Some typical values of the bandgap are 0.35 eV for KFeS2, 1.65 eV for Ba3FeS4Cl, 1.61 eV for Cu2CdGeS1.6Se2.4, 0.2 eV for Bi2Te1.6S1.4, 4.14 eV for MgAl2S4, 1.87 eV for CuGaS0.5Se1.5, 3.49 eV for NaBa4Ge3S10Cl, 2.53 eV for LaFS0.81Se0.19, 3.5 eV for CuSCN and 2.67 eV for CdGa2S2Se2.